With a band gap of around 3.33 eV, Pb2BO3Br is a wide-gap material.

The band gap of Pb2Ru2O6.5 is 0 eV, as it is metallic.

PbTe0.5Se0.35S0.15 and Pb4(BO3)2SO4 have band gaps of 0.33 and 3.65 eV, respectively.

PbBr2 exhibits a band gap of 4.23 eV.

The accepted value for the band gap of PbCO3 is around 4.4 eV.

The accepted value for the band gap of Pb5Sb8S17 is 1.5 eV.

Consider Pb2TiOF(SeO3)2Cl, which has a band gap of about 3.34 eV.

With a band gap of 2.94 eV, Ca2PbO4 is a semiconductor.

Pb10Ag3Sb11S28 is characterized by a band gap of about 1.39 eV.